Values from experiment

| composition | hardness [GPa], experimental |
|---|---|
| Ag8GeS6 (Pna21, an intrinsic hardness, corrected for the effect of load, by microindentation, on a single crystal) | 1.1 |